Experimental results

In the laboratory, TbB2Ru3 (P6/mmm) shows a unit cell of a = 5.5 Å, c = 3.01 Å, 13.1 Å³ per atom. In the laboratory, C3H3ON2 (P-1, 153 K) shows a unit cell of 9.3 Å³ per atom. According to lab measurements, VTeO4 (P21/c) has a unit cell of 12.8 Å³ per atom. According to lab measurements, HgS (P3221) has a unit cell of a = 4.14 Å, c = 9.5 Å. According to lab measurements, CsCu2I3 (Cmcm) has a unit cell of a = 10.55 Å, b = 13.17 Å, c = 6.1 Å, 35.3 Å³ per atom. According to lab measurements, Li3AsO4 (Pmn21, powder) has a unit cell of a = 6.28 Å. According to lab measurements, Mn2PdIn (F-43m, polycrystal, 295 K) has a unit cell of a = 6.4 Å. In the laboratory, Cs2CoCl4 (Pnma, orthorhombic Pnma, 0.3 K) shows a unit cell of a = 9.71 Å, b = 7.27 Å, c = 12.73 Å.